Band gap
- Ni3Sn2S2: 0 eV
- Sr2NiWO6: 3.17 eV